Ga0.999Eu0.001N (E_g = 3.39 eV) is a wide-gap material. The conduction band of Ga0.6In1.4Se3 lies approximately 2.09 eV above its valence band.